Zn2In2S5
Band gap: 2.62 eV

LaZnPO
Band gap: 1.5 eV

Zn0.05Cd0.95S
Band gap: 2.48 eV

ZnS0.5Te0.5
Band gap: 2.36 eV

Co0.6Zn0.4Fe2O4
Band gap: 1.32 eV

Li2ZnSnS4
Band gap: 2.87 eV